composition & method & linear thermal expansion coefficient [10⁻⁶/K] \\
\hline
MgO (Fm-3m, rock salt, 295 to 1073 K) & experiment & 13.4 \\
V2O5 (Pmmn, powder, along b, 250 to 853 K) & experiment & 3.3 \\